The gap is 2.7 eV for YVSe₂O₈, 1.8 eV for Co₂O₃, 3.28 eV for DyCrO₃, 6.36 eV for KSrCO₃F, 3.25 eV for TeO₃, 7.9 eV for Ca0.999Eu0.001MgSi2O6, 3.86 eV for Sr2Ni0.4Zn0.6TeO6, 3.3 eV for BaBi₂Nb₂O₉, 4.88 eV for Li₂Cd₃(SeO₃)₄ and 6.1 eV for SrY₂O₄.